What is the band gap of DyMo₆S₈? It has none, as it is a metal.

The band gap of Y₂Mo₄O₁₅ (3.5 eV) is narrower than that of BaMoO₄ (4.43 eV).

For Bi₂Mo₂O₉, the band gap is about 3.1 eV.